Table 4. Gap of some solids
Material	$E_g$ (eV)
Ta₃Pb	0
RbTaN₂	2.5
NiTa₃S₆	0
Ta0.5Hf0.5N0.5O1.5	2.27
Ta₃PbS₆	0
TaFeSb	0.53
TaAl	0
TbTaO₄	4.0
BiTaO₄	2.7
Cu₃TaS₄	2.75